Ca2.5Sr0.5Ti2O7 possesses a forbidden gap of 3.9 eV. TiAl is a metallic conductor, and has no forbidden gap.